Values from experiment

[lab-measured] EuZn2As2 (P-3m1, at room temperature, by Mössbauer spectroscopy): lanthanide valence = 2
[lab-measured] EuGePt (P213, by Mössbauer spectroscopy): lanthanide valence = 2